Laboratory data

Li3VO4 (Pmn21, UV-visible transmission edge) | measured | optical gap 3.87 eV
Cd0.99Cu0.01O (Fm-3m, film, Kubelka-Munk direct Tauc plot) | measured | optical gap 2.51 eV
CsAu (Pm-3m, optical absorption) | measured | optical gap 2.6 eV
PtSe2 (P-3m1, few layer, 2 layers, 1T, spectroscopic ellipsometry, 4.5 K) | measured | optical gap 0.83 eV
Sr2.97Eu0.03Al2O6 (Pa-3, host absorption edge in VUV luminescence excitation, 4 K) | measured | optical gap 6.2 eV
C14H14N2O2 (Pna21, powder, diffuse reflectance) | measured | optical gap 2.5 eV
CrPbO4 (P21/c, at room temperature, by optical absorption, on a natural crystal) | measured | optical gap 2.3 eV
CeTmS3 (Pnma, roughly, at an unstated temperature, by diffuse reflectance) | measured | optical gap 1.3 eV